For Zn0.33Cd0.67Se, the gap is 1.99 eV.

CdSiAs2's gap is 1.55 eV.

Rb2Au2Cd2S4 is a semiconductor with a gap of around 2.81 eV.

Cd2Os2O7 and Cd2P3I have gaps of 0.08 and 1.74 eV, respectively.

Take the gap of Cd0.97Be0.03Te to be approximately 1.61 eV.